Reported measurements

C7H7NO3 (P21/c, 120 K) was studied experimentally, and its unit cell equals b = 3.728 Å. C3H8ClNO4 (P21/c, 293 K) was studied experimentally, and its unit cell equals a = 8.1 Å, b = 8.269 Å, c = 9.997 Å. SiC (P63mc, doped, 4H) was studied experimentally, and its unit cell equals a = 3.08 Å, c = 10.081 Å. As measured, KC4O2N2H3S (P2/c, 296 K) is found to have a unit cell of 12.06 Å³ per atom. As measured, ReSbOF10 (P2) is found to have a unit cell of 15.71 Å³ per atom. As measured, H2C2N3Cl (Pca21, 296 K) is found to have a unit cell of a = 10.849 Å, b = 3.762 Å, c = 9.863 Å, 12.58 Å³ per atom. As measured, C5H5O2N3 (C2/c, 292 K) is found to have a unit cell of 9.48 Å³ per atom. Ti0.92Nb0.108Al0.972 (P4/mmm) was studied experimentally, and its unit cell equals c = 4.069 Å. As measured, Sc2CCl2 (P-3m1) is found to have a unit cell of a = 3.4 Å, c = 8.858 Å. As measured, EuAl2 (Fd-3m, powder) is found to have a unit cell of a = 8.125 Å. RbAgSe4 (P212121) was studied experimentally, and its unit cell equals a = 5.809 Å, b = 8.927 Å, c = 13.435 Å. YV4O8 (P21/c, powder, alpha, monoclinic, CaFe2O4-related, P12_1/n1 setting, 295 K) was studied experimentally, and its unit cell equals a = 9.119 Å, b = 10.678 Å, c = 5.776 Å. As measured, CSeClF3 (P21/c, 100 K) is found to have a unit cell of 18.52 Å³ per atom. Y2Al (Pnma) was studied experimentally, and its unit cell equals a = 6.642 Å, b = 5.084 Å, c = 9.469 Å. As measured, TiCl3 (R-3) is found to have a unit cell of a = 6.121 Å, c = 17.5 Å, 23.66 Å³ per atom. Y4Sb3 (I-43d) was studied experimentally, and its unit cell equals a = 9.05 Å, 26.47 Å³ per atom. CuAsS (Pnma, 298 K) was studied experimentally, and its unit cell equals a = 11.347 Å, b = 3.753 Å, c = 5.453 Å, 19.35 Å³ per atom. As measured, Ti2GaN (P63/mmc) is found to have a unit cell of a = 3 Å. C8H4FN3O3 (P-1, 293 K) was studied experimentally, and its unit cell equals 10.57 Å³ per atom. As measured, Li2GaPt (F-43m) is found to have a unit cell of a = 6.069 Å, 13.97 Å³ per atom. Rb2PdH4 (P42/mnm) was studied experimentally, and its unit cell equals a = 5.827 Å, c = 8.495 Å. As measured, TiS3 (P21/m, 293 K) is found to have a unit cell of 18.12 Å³ per atom. Mg0.5Ni1.5SiO4 (Pnma, 295 K) was studied experimentally, and its unit cell equals b = 5.928 Å. As measured, NH15MgC2O11S (P-1, 293 K) is found to have a unit cell of 8.62 Å³ per atom. Ce2SiTeO4 (Pbcm, 153 K) was studied experimentally, and its unit cell equals a = 6.365 Å, b = 7.281 Å, c = 11.274 Å, 16.33 Å³ per atom. As measured, BaHgO2 (P6322) is found to have a unit cell of a = 6.904 Å, c = 11.97 Å, 20.59 Å³ per atom. As measured, LiTmS2 (R-3m) is found to have a unit cell of a = 3.829 Å, c = 18.48 Å. As measured, C3H2O2N (P21/c) is found to have a unit cell of 10.42 Å³ per atom. Cs2Hg2H2I4Br2O (Pc, 296 K) was studied experimentally, and its unit cell equals 34.30 Å³ per atom. KNiCl3 (P63cm) was studied experimentally, and its unit cell equals a = 11.795 Å, c = 5.926 Å, 23.80 Å³ per atom. As measured, Li0.95Zn0.05Ge1.95Ga0.05N3 (Cmc21) is found to have a unit cell of a = 9.547 Å, b = 5.524 Å, c = 5.051 Å. As measured, AgH8C6IN2 (P-1, 293 K) is found to have a unit cell of 12.27 Å³ per atom.